Table 3. Energy gap of some solids
Material	E_g (eV)
Bi2Te1.5S1.5	0.2
HfS1.36Se0.64	1.66
Cs(SbS2)2	2.05
VS4	1.0
NaInS2	2.3
EuCu2SiS4	2.36
KZrCuS3	1.4
Y4Si3S12	2.5
Sc2S3	2.8
Tl2S5	1.5